Experimental results

formula	value (lab-measured) [kX (inferred; no unit printed)]
Pd (Fm-3m): Cubic lattice parameter of fcc Pd with 8.57 at.% Ru, quenched from 1500 C; it falls as Ru is added. The source prints no unit; the values appear to be in kX (1 kX = 1.00206 A)	3.8789